The band gap is 1.82 eV for boron arsenide (BAs), 0 eV for yttrium palladium borocarbide, 0 eV for Fe5SiB2, 5.76 eV for CsGeB3O7, 0 eV for tantalum monoboride (TaB), 0 eV for Y3Os8B6, 2.0 eV for boron phosphide (BP), 0 eV for Nb3B2, 0 eV for Nb3B4 and 0 eV for scandium nickel borocarbide.